What is the band gap of TlMo₆Se₈? It has none, as it is a metal.

ZnCu1.6Ag0.4SnSe4 is a semiconductor with a band gap of approximately 0.95 eV.

The accepted value for the band gap of AuSe is 0.6 eV.

It takes 1.79 eV to lift an electron across the band gap of Tl0.8In0.8Sn0.2Se2.

What is the band gap of Ag₆HgSiSe₆? It is 1.0 eV.

CuLa₃GeSe₇ is a semiconductor. Its band gap is about 2.0 eV.